Sm2Te3
Bandgap: 0.7 eV

SmNbO4
Bandgap: 4.95 eV